The forbidden gap in Cs1.96K0.04AgBiBr6 amounts to around 1.75 eV.

$E_g$(AgHgAsS3) = 1.9 eV.

The forbidden gap of AgFeSe2 is 0.23 eV.

AgAlSnSe4 possesses a forbidden gap of 1.85 eV.

With a forbidden gap of 1.58 eV, RbAgSe4 is a semiconductor.

Cu0.55Ag0.4InTe2 is known to have a forbidden gap of 0.89 eV.